Bandgap
- ZrCo2Zn20: 0 eV
- lithium cobalt(II) phosphate (LiCoPO4): 4.6 eV
- UCoSn: 0 eV
- La2CoIrO6: 0.26 eV
- cobalt triphosphide (CoP3): 0.43 eV
- Co(SiP)3: 1.46 eV
- Co2CrAl: 0 eV
- cobaltous iodate (Co(IO3)2): 3.7 eV
- MnFeCoGe: 0 eV
- UCo2: 0 eV